According to lab measurements, FeS (P-62c, to an orthorhombic MnP-type structure, at room temperature) has a transition pressure of 3 GPa.